Experimental results

formula	value (measured) [GPa]
Ta2PdS6 (C2/m, monoclinic quasi-1D, isosymmetric transition): semiconductor-to-metal transition with isosymmetric structural change; first pressure with fully metallic resistance	21.5
SiO2 (P43212): Zero-pressure bulk modulus K0 = -V dP/dV of alpha-cristobalite, from a third-order Birch-Murnaghan fit to the cell volume under hydrostatic pressure up to 1.6 GPa (fitted together with K0' = 9)	11.5
AlN (P63mc, nanostructure): Pressure at which 10 nm wurtzite AlN nanocrystals begin to transform to the rocksalt structure on compression at room temperature	14.5
SiO2 (P3121, 873 K): Adiabatic bulk modulus (Hill average) of quartz after heating changes it from the trigonal low form (P3121/P3221) to the hexagonal high form (beta, P6222/P6422), at 600 °C. An absolute value, not a difference; up from a mean 38.4 GPa for low quartz at room temperature	54.51
Cd(GaS2)2 (I-4): Pressure above which Cd/Ga cation disorder sets in (attributed to a defect-chalcopyrite to defect-stannite change), on compression at room temperature, judged from Raman widths and intensities	9
BaCa(CO3)2 (P21/m, barytocalcite, monoclinic, 293 K): barytocalcite (P21/m) to post-barytocalcite (Pm), on compression	5.5
Hf (P63/mmc, powder): Equilibrium pressure of the room-temperature transition of Hf from hcp (alpha, stable below) to the P6/mmm omega phase (stable above); the transition shows large hysteresis	44.5
Ga2S3 (Cc, powder, 295 K): Zero-pressure bulk modulus, -V dP/dV, from a third-order Birch-Murnaghan fit of volume against hydrostatic pressure (uncertainty 5 GPa; B' = 5)	47